Si0.068Ge0.916Sn0.016 is characterized by a band gap of 0.71 eV.

Cr₅Si₃ is a metallic conductor, and has no band gap.